Ni(HO)₂
Band gap: 3.5 eV

La₅Cu₆O₄S₇
Band gap: 2.0 eV

strontium orthoplumbate (Sr₂PbO₄)
Band gap: 1.75 eV

Ga1.2In0.8O3
Band gap: 3.82 eV

tungstia
Band gap: 2.7 eV

Sr₂MnGe₂O₇
Band gap: 3.5 eV